Nickel ditelluride is metallic, so its band gap is 0 eV. The conduction band of Rb1.56Ni0.78Ti7.22O16 lies approximately 2.45 eV above its valence band. Dinickel boride (Ni₂B) is a metallic conductor, and has no band gap. The valence and conduction bands of bismuth nickel oxide (BiNiO₃) are separated by approximately 1.1 eV. La₃Ni₄Si₄ is a metal, with no band gap. CeNiAsO is metallic, so its band gap is 0 eV. CeNiGe₃ is a metallic conductor, and has no band gap. Nickel phosphorus triselenide (NiPSe₃) possesses a band gap of approximately 1.2 eV. UNi₂In has a band gap of 0 eV. It is a metal. LaNi₁₂B₆ has no band gap: it is a metal.